Band gap
- TiOCl: 1.8 eV
- Ti₂Co: 0 eV
- Cs₂TiI₂Br₄: 1.38 eV
- Sr₂TiO₄: 3.52 eV
- Ti₇₅Ta₂₅: 0 eV
- Ti₂AlC: 0 eV